Measured properties

formula	value (lab-measured) [Oe]
AlFeCo2 (Fm-3m, film, 45 nm): Effective magnetization from ferromagnetic resonance (not a low-temperature saturation moment) of a 45 nm Co2FeAl film with 30% of the Fe replaced by Mn: 14800 Oe, lowered from 15300 Oe without Mn	14800